SnS0.34Se1.66 is known to have a band gap of 1.41 eV.

With a band gap of 1.63 eV, Ba2GaSe4 is a semiconductor.

Consider Na2ZnSe2, which has a band gap of approximately 2.9 eV.

K2EuSiSe5 has a wider band gap (2.0 eV) than SnSe0.87S0.1I0.03 (0.93 eV).

The band gap in Cu3NbS3.4Se0.6 amounts to 2.44 eV.